BiBr0.5I0.5 has a band gap of around 0.1 eV.

Consider Bi0.3Sb1.7Te3, which has a band gap of 0.2 eV.